RbCuZrS₃ (E_g = 1.44 eV) is a semiconductor. CuLaPbS₃ is known to have a gap of 1.5 eV. Cs₂PbI₂Cl₂ has a 3.04 eV gap. It takes about 4.33 eV to lift an electron across the gap of Cs₃ZnI₅. What is the gap of CsI? It is 6.2 eV. E_g(Cs₅P₅Se₁₂) = 2.17 eV. CsCuCe₂S₆ is known to have a gap of approximately 2.0 eV. The accepted value for the gap of Cs₂PtCl₆ is about 2.16 eV. CsPbBr2.4Cl0.6 has a 2.41 eV gap. Cs2WO1.3Cl4.7 exhibits a gap of 1.35 eV.